Going from SiHO0.14 to U3F12(H2O), the energy gap rises from 2.47 eV to 3.8 eV.